The bandgap is 3.64 eV for Zn0.59Be0.41Se, 1.35 eV for HfS0.51Se1.49, 2.01 eV for SnS1.88Se0.12 and 1.8 eV for silver gallium diselenide.